SrIBr exhibits a band gap of about 5.7 eV.

Eg(BiOBr0.625I0.375) = 1.84 eV.